For UFe2Ge2, the band gap is zero.

GdFe2BiO6's band gap is 1.8 eV.

Sr2FeGe2S6O is a semiconductor. Its band gap is approximately 2.24 eV.

Another example is Bi2Fe4O9, with a band gap of approximately 2.1 eV.

LaFe4As12 is metallic, so its band gap is 0 eV.

CuFe2Ge2 is a metal, with no band gap.

The band gap in Sr3Fe2Cl2O5 amounts to 2.2 eV.

The band gap of Fe3C is 0 eV, as it is metallic.

The accepted value for the band gap of FeVO4 is 2.1 eV.

Take the band gap of EuCu3Fe4O12 to be around 0.12 eV.